| Compound | Band gap (eV) |
|---|---|
| calcium orthovanadate | 3.55 |
| CaMg2AlN3 | 3.54 |
| Ca(ZnSb)2 | 0.26 |
| calcium thioaluminate | 4.63 |
| CaAs3 | 0.17 |
| CaHg | 0 |